Going from titanium diselenide to Ca2.5Sr0.5Ti2O7, the band gap rises from 0.08 eV to 3.9 eV.

It takes 3.52 eV to lift an electron across the band gap of strontium orthotitanate.

Bismuth tetratitanate (Bi2Ti4O11) is a wide-gap material with a band gap of around 3.24 eV.

The conduction band of Ti0.95Sb0.05O2 lies around 3.1 eV above its valence band.

The accepted value for the band gap of K0.8Ti1.73Li0.27O4 is around 3.79 eV.